NaH3(SeO3)2 is a wide-gap material whose bandgap is approximately 4.95 eV.

Going from Cs2NaScI6 to NaF, the bandgap rises from 3.1 eV to 11.5 eV.

Na2SrGeS4 is a wide-gap material. Its bandgap is around 3.8 eV.

Na2Ga2GeS6 is a wide-gap material with a bandgap of 3.29 eV.

Consider Bi0.5Na0.5TiO3, which has a bandgap of 3.3 eV.

For Na2ZnGe2S6, the bandgap is 3.25 eV.

For Na2Ga2SnS6, the bandgap is approximately 2.29 eV.

NaBi3O4Cl2 is known to have a bandgap of 3.04 eV.

Take the bandgap of Na2HC3N3O3 to be 5.06 eV.